Pt0.5Ni0.5
Bandgap: 0 eV

Ni5Zr
Bandgap: 0 eV

Ni3(PO4)2
Bandgap: 4.74 eV

Ni
Bandgap: 0 eV